UGa5Ni is a metallic conductor, and has no band gap. UGa2 is metallic, so its band gap is 0 eV. UPtGa5 is a metal, with no band gap. UCoGa has no band gap: it is a metal. U3Sb4Co3 is a metal (E_g = 0 eV). U is a metal, with no band gap.